Reported measurements

## BaSi2 (Pnma, film): Activation energy for lattice (not grain-boundary) diffusion of implanted phosphorus atoms in BaSi2, from anneals at 500 to 600 C (uncertainty 0.6 eV; positive barrier)
Lab-measured results
value: 1.1 eV

## GaP (F-43m): Position of the Cr3+/Cr4+ donor level (0/+) of dilute substitutional Cr on the Ga site in GaP, uncertain by 0.1 eV; positive means above the valence-band maximum
Lab-measured results
value: 0.5 eV

## MoSe2 (P63/mmc, 295 K): Bowing parameter b of the lowest direct transition (A exciton at K, above the indirect gap) of bulk 2H-Mo1-xWxSe2 against W fraction x at room temperature (positive b means the energy lies b*x*(1-x) below the straight line from MoSe2 to WSe2; uncertainty 0.03 eV)
Lab-measured results
value: 0.13 eV

## NbFeSb (F-43m, powder): Approximate height above the valence band maximum of an empty in-gap impurity band formed by native defects in nominally stoichiometric p-type NbFeSb (positive = above the valence band edge). The defect was not identified; the authors suggest Fe interstitials as a possible origin
Lab-measured results
value: 0.03 eV

## GaAs (F-43m): Ionisation energy of the deeper Cu-related acceptor level in GaAs, measured up from the valence-band maximum (positive = above), dilute Cu; the authors attribute it to the second level of Cu on a Ga site, an assignment that later work questions
Lab-measured results
value: 0.44 eV

## GaSe (R3m): Height above the valence band top of the shallower of two acceptor levels in Zn-doped GaSe (0.005 to 0.5 at.% Zn added to the melt), tied to the 1.63 eV emission at 77 K; the site of Zn and the polytype are not specified
Lab-measured results
value: 0.12 eV

## GaN (P63mc, film): Activation energy of the isolated Zn acceptor on the Ga site in GaN, measured upward from the valence-band maximum (positive = into the gap), at dilute doping
Lab-measured results
value: 0.386 eV

## TaNO (P21/c, powder): Indirect optical band gap of gamma-TaON (C2/m, VO2(B) type). This is the gap itself, not a shift; it is narrower than the 2.4 eV that the source lists for P21/c beta-TaON
Lab-measured results
value: 2.03 eV

## ZrO2 (P42/nmc, powder): Decrease (red shift) of the optical absorption edge of mostly tetragonal ZrO2 when 15 mol% of Zr is replaced by Ti, relative to undoped ZrO2 made the same way; approximate, positive means a lower edge
Lab-measured results
value: 1.3 eV

## TiO2 (I41/amd): Approximate depth below the Fermi level (which lies just above the conduction band bottom) of the occupied gap state from near-surface oxygen vacancies in anatase (photoemission peak)
Lab-measured results
value: 1 eV

## GaCuSe2 (I-42d, film): Photon energy of the higher of two photoluminescence bands that appear below the band edge when CuGaSe2 is doped with Si (Si amount not given), assigned to donor-acceptor pair emission between Si, probably on a Cu or Ga site, and the Cu vacancy; an emission energy, not the band gap or a shift of it
Lab-measured results
value: 1.64 eV

## Ti3Al (P63/mmc): Activation energy for diffusion of interstitial hydrogen in Ti3Al, measured over 873-1298 K (a positive migration barrier, not a formation or solution energy; 0.45 eV in pure Ti in the same study)
Lab-measured results
value: 0.84 eV

## CuSbS2 (Pnma, nanostructure): Decrease of the direct optical gap of CuSbS2 platelets on thinning from 25-50 nm (1.57 eV) to 1-5 nm (1.52 eV); a positive value means the thinner platelets have the smaller gap
Lab-measured results
value: 0.05 eV

## CdSe (F-43m, nanostructure, 1.36 nm): Stokes shift of the Ag acceptor emission (conduction band to Ag level) below the band-edge exciton absorption, in 1.36 nm thick zinc-blende CdSe nanoplatelets with Ag as about 1% of the cations; positive means the emission lies lower, and it includes confinement and lattice relaxation
Lab-measured results
value: 0.53 eV

## Ag (Fm-3m, film): Peak energy of an interband optical transition of metallic Ag (not a band gap) that stays unshifted when dilute Al is alloyed into the fcc phase
Lab-measured results
value: 5.73 eV

## Co (Fm-3m): Energy of solution of one substitutional Pt atom in a Co matrix in the dilute limit, per Pt atom, relative to the pure metals (negative means dissolving is exothermic); quoted experimental value
Lab-measured results
value: -0.64 eV

## GaN (F-43m, film, 13 K): Photon energy of the high-energy half-intensity edge of the luminescence (the Fermi level in the filled conduction band) of cubic GaN doped with Ge to its limit, 3.2e20 free electrons per cm3, at 13 K; band filling lifts it above the undoped gap of 3.293 eV
Lab-measured results
value: 3.8 eV

## KZnF3 (Pm-3m, 300 K): Photon energy at the maximum of the Stokes-shifted emission band (6s6p to 6s2) of isolated Tl+ ions replacing K+ in KZnF3, at 300 K; dilute doping, amount not stated. It is a transition within the dopant, not the host's band gap or a shift of it
Lab-measured results
value: 5.45 eV

## GaN (F-43m): Band-gap bowing coefficient of zinc-blende GaN(1-x)As(x), from one parabola fitted jointly to 2 K photoluminescence of N-rich layers (0.3% and 4% of N replaced by As) and absorption of As-rich layers (up to 4% N). The negative sign means the gap lies below the straight line between GaN and GaAs, so As lowers the gap of GaN
Lab-measured results
value: -18 eV

## AlN (P63mc, film): Low-temperature photoluminescence energy (band-to-band transition) of a (0001) GaN/AlN superlattice with GaN and AlN layers each 5 nm thick (about 20 cation planes); the built-in polarization field lowers it below bulk GaN's 3.47 eV gap, down from 3.65 eV for the thinnest layers of the series
Lab-measured results
value: 1.99 eV

## NaBr (Fm-3m, 230 K): Photon energy at the peak of the thermoluminescence emission band (815 nm, glow peak at 230 K) of sulfur-doped NaBr, attributed to recombination of the electron of the F_H centre, an F centre next to a sulfur ion. It is an emission between defect levels inside the gap, not a band gap or a shift of it. The sulfur amount is not stated in the abstract
Lab-measured results
value: 1.52 eV

## InCuS2 (I-42d, film, 295 K): Height of the Sn-induced intermediate band above the valence-band maximum of CuInS2 with 2% of the In replaced by Sn, from the extra room-temperature photoluminescence peak (approximate)
Lab-measured results
value: 0.75 eV

## C (Fd-3m): Activation energy (approximate) of the n-type conduction created in diamond by oxygen-ion implantation, attributed to an oxygen-related donor below the conduction band; the oxygen's lattice site was not determined
Lab-measured results
value: 0.32 eV

## BaF2 (Fm-3m): Formation enthalpy of one anion Frenkel pair in BaF2 (a fluorine vacancy plus a separated fluorine interstitial, per pair; positive is an energy cost)
Lab-measured results
value: 1.81 eV